Cu2EuGeS4 is a semiconductor with a band gap of approximately 2.32 eV.

How wide is the band gap in Cu2Sn0.5Si0.5S3? It's 1.4 eV.

KSbS2's band gap is about 1.67 eV.

The band gap of NaZrCuS3 is 1.4 eV.

Gadolinium sulfofluoride has a 2.53 eV band gap.

SnS0.8Se1.2 is a semiconductor whose band gap is 1.53 eV.